formula & method & value [nm] \\
\hline
WS2 (P63/mmc, nanostructure, 10 nm): Spacing of the (100) lattice planes in WS2 nanosheets with Er on about 6% of metal sites (EDS), read from a TEM image to two digits. It is the spacing itself, not a change: the X-ray (002) and (100) peaks showed no evident shift from undoped WS2 & experiment & 0.27 \\
CsF (Fm-3m): Peak wavelength of the shortest-wavelength component (about 1.95 eV) of the triplet absorption band assigned to the F centre (a fluorine vacancy holding one electron) in X-irradiated CsF & experiment & 636 \\
SiC (P63mc, 4-layer polytype, 7 K): Wavelength of the zero-phonon emission line ClV2 that appears in 4H-SiC after Cl implantation (1e12 cm-2, annealed at 1100 degC). It is assigned to Cl on a C site bound to a neighbouring Si vacancy (on-axis kk configuration), not to isolated Cl & experiment & 1472 \\
AlN (P63mc, powder): Peak wavelength of the red emission that Mn doping (about 1%) introduces in AlN, assigned to the internal 4T1 to 6A1 d-d transition of Mn2+ (not a band-edge transition) & experiment & 600 \\
BaF2 (Fm-3m, 295 K): Peak wavelength of the ultraviolet absorption band that Pb2+ doping introduces inside the band gap of BaF2, at room temperature, with a nominal 0.5 mol% PbF2 (a dopant band, not the host's edge) & experiment & 203.2 \\
NaF (Fm-3m): Wavelength of the lowest-energy of three ultraviolet absorption peaks that Ag+ impurity ions add inside the band gap of NaF & experiment & 219 \\
Ni2P (P-62m, (10-10) face): Apparent STM height corrugation of the c(2x4) reconstruction that the clean (10-10) face of a bulk crystal adopts after annealing at 723 K; unreconstructed (1x1) domains of the same face show only 0.02 nm & experiment & 0.1 \\
Al2O3 (R-3c, powder): Wavelength of the shorter-wavelength maximum of the two-peaked visible absorption band assigned to Mn3+ in Mn-doped corundum (a transition of the dopant, not the band edge; at most 0.05% Mn in the growth medium) & experiment & 497 \\